NaAl₁₁O₁₇ is an insulator whose band gap is 6.0 eV. How wide is the band gap in YbAlO₃? It's 5.0 eV. KGd(WO₄)₂ is characterized by a band gap of approximately 4.3 eV. The band gap is 5.95 eV in Gd₂SiO₅, against 4.0 eV in Ta₂O₅. The valence and conduction bands of AgBiSeO are separated by 0.95 eV.